The gap of Ce₃Al₁₁ is 0 eV, as it is metallic.

For CePd₂Si₂, the gap is zero.

K₂Cd(SeO₃)₂ exhibits a gap of 4.77 eV.

Eg(MnCdTe₂) = 2.1 eV.

With a gap of approximately 6.4 eV, CdCl₂ is an insulator.

Consider AgCdAsS₃, which has a gap of about 2.2 eV.